Measured properties

compound	value (measured) [eV per % strain]
NiO (R-3m, film): Slope of the optical band gap of NiO(111) films with tensile out-of-plane strain along cubic [111] (hexagonal [0001]); negative means the gap narrows as the lattice stretches. The nearly uniaxial strain was set by growth temperature and combines biaxial compression with defect-induced expansion	-0.07